Researchers measured K2NaIn0.98Ce0.02F6 (Fm-3m, 295 K) and found that its highest zone-centre phonon is 522 cm⁻¹.
Researchers measured BS (R-3m, powder, rhombohedral layered r-BS) and found that its highest zone-centre phonon is 1041 cm⁻¹.
Researchers measured CeB6 (Pm-3m, 300 K) and found that its highest zone-centre phonon is 1271 cm⁻¹.
Researchers measured WS0.86Se1.14 (P63/mmc, monolayer, monolayer TMD alloy) and found that its highest zone-centre phonon is 408 cm⁻¹.
When Na2C2 (I41/acd, powder) is measured, the highest zone-centre phonon is 1845 cm⁻¹.
When BaTiS3 (P21, monoclinic low-temperature phase, 15 K) is measured, the highest zone-centre phonon is 385 cm⁻¹.
Researchers measured Co0.6Zn0.4Fe2O4 (Fd-3m) and found that its highest zone-centre phonon is 686 cm⁻¹.
When Na5Ho(WO4)4 (I41/a, powder) is measured, the highest zone-centre phonon is 935 cm⁻¹.
Researchers measured BaRuO3 (R-3m, 9-layer polytype, 300 K) and found that its highest zone-centre phonon is 625 cm⁻¹.
When MnTe2 (Pa-3) is measured, the highest zone-centre phonon is 183 cm⁻¹.
Researchers measured Hg0.65Cd0.35Se (F-43m) and found that its highest zone-centre phonon is 183 cm⁻¹.
When Lu0.995Eu0.005VO4 (I41/amd, 77 K) is measured, the highest zone-centre phonon is 903.8 cm⁻¹.
When GaSe (R-3m, film, 75 nm) is measured, the highest zone-centre phonon is 308 cm⁻¹.
Researchers measured MnS2 (Pa-3, powder, pyrite) and found that its highest zone-centre phonon is 480 cm⁻¹.
Researchers measured EuFeO3 (Pnma, powder, 80 K) and found that its highest zone-centre phonon is 638.1 cm⁻¹.
When HfS2 (P-3m1, film) is measured, the highest zone-centre phonon is 337 cm⁻¹.